Reported measurements

- Mg2Si (Fm-3m, polycrystal): Slope of the F1u longitudinal optical (LO) phonon frequency with Sn fraction x in Mg2Si1-xSnx at room temperature, from a linear fit over x = 0 to 1 (348 cm-1 at x = 0); negative means the mode softens as Sn replaces Si: value (measured) -106 cm-1 per unit x